What is the bandgap of Cs2Sn2Br3I3? It is 1.56 eV. Cs2NaLu0.995Ce0.005Br6 has a bandgap of around 6.46 eV.